Table 9. Energy gap of some solids
Material	E_g (eV)
PbFe12O19	2.3
ZrV2O7	2.05
PbHfO3	3.4
BaAl2O4	5.8
Pb2.2Sn0.8O4	2.5
Pb2Se2O7	3.49